Pb0.93Sn0.07Te
Bandgap: 0.16 eV

PbBi4Te7
Bandgap: 0.2 eV